Take the bandgap of boron subphosphide (B6P) to be around 3.3 eV. Holmium nickel borocarbide (HoNi2B2C) is a metal, with no bandgap. Another example is YSeBO2, with a bandgap of approximately 3.45 eV. What is the bandgap of nickel monoboride? It has none, as it is a metal. Pd3B is a metal, with no bandgap. The bandgap of chromium monoboride (CrB) is 0 eV, as it is metallic.